Experimental results

HoPdSn (Pnma, polycrystal) | lab-measured | unit cell c = 7.884 Å